Measured properties

LiCrGe2O6 (P21/c) by measurement -> Curie-Weiss temperature -6.5 K
HgCr2O4 (Fd-3m, on a polycrystal) by measurement -> Curie-Weiss temperature -32 K
Gd3Ga5O12 (Ia-3d) by measurement -> Curie-Weiss temperature -2.3 K
Cu2MnSiS4 (Pmn21, from the magnetic susceptibility, on a polycrystal) by measurement -> Curie-Weiss temperature -12 K
EuRh2Si2 (I4/mmm, in the basal plane, for a field along a, from a Curie–Weiss fit to susceptibility, on a single crystal, for Eu) by measurement -> Curie-Weiss temperature 24 K
EuZnGe (P63/mmc, along c, from the inverse magnetic susceptibility, on a single crystal) by measurement -> Curie-Weiss temperature 16 K
Cs3Fe2Br9 (P63/mmc, fitted from 50 to 300 K, by magnetic susceptibility) by measurement -> Curie-Weiss temperature -36 K
EuAl2Ge2 (P-3m1, along c, from the magnetic susceptibility, on a single crystal) by measurement -> Curie-Weiss temperature 22 K
Sr2LuRuO6 (P21/c) by measurement -> Curie-Weiss temperature -353 K
Cr2Se3 (R-3, from the magnetic susceptibility, on a polycrystal) by measurement -> Curie-Weiss temperature -159 K